formula	highest zone-centre phonon (measured) [cm⁻¹]
BaTeO3 (P21/m)	750